Measured properties

As measured, Ti3GeC2 (P63/mmc, polycrystal, 96% dense) is found to have a longitudinal speed of sound of 8.23 km/s.
As measured, ZnTiNi2Sb2 (F-43m) is found to have a longitudinal speed of sound of 4.72 km/s.
B4C (R-3m, polycrystal) was studied experimentally, and its longitudinal speed of sound equals 14.14 km/s.
Mg2SiO4 (Pnma, 295 K) was studied experimentally, and its longitudinal speed of sound equals 8.589 km/s.
Y2O3 (Ia-3, at room temperature, by a pulse-echo method, on a polycrystal) was studied experimentally, and its longitudinal speed of sound equals 6.88 km/s.
Cu4Sn7S16 (R-3m, ceramic, 99% dense, rhombohedral, 300 K) was studied experimentally, and its longitudinal speed of sound equals 4.625 km/s.
Ge2Sb2Te5 (P-3m1, film) was studied experimentally, and its longitudinal speed of sound equals 3.3 km/s.
Nb2AlC (P63/mmc, by ultrasonic pulse echo, on a polycrystal) was studied experimentally, and its longitudinal speed of sound equals 7.12 km/s.